| compound | unit cell, lab-measured |
|---|---|
| H7C6NO2 (P21/c, 298 K) | 9.08 Å³ per atom |